Some typical values of the gap are 3.7 eV for LiLaMgWO6, 1.7 eV for dicalcium cuprate (Ca2CuO3), 0.9 eV for NaV2O5 and 5.18 eV for La(OH)SO4.